Some typical values of the forbidden gap are 0 eV for Sc6OsTe2, 0 eV for OsB2, 0 eV for CsOs2O6, 0 eV for OsW, 0 eV for OsZr and 0 eV for MnP.